CoNb4Si is a metallic conductor, and has no band gap. Ca2Nb2O7 has a 4.3 eV band gap. OsNb has no band gap: it is a metal. The band gap of DyNbO4 is around 4.93 eV. The valence and conduction bands of LiNb3O8 are separated by 3.71 eV. Pb3Nb4O13 has a band gap of 2.95 eV. LiNb0.11Ta0.89O3 is known to have a band gap of 4.01 eV. What is the band gap of NbO2F? It is 3.2 eV. NbAs2 is a metal, with no band gap. For Ba3LaNb3O12, E_g = 4.07 eV.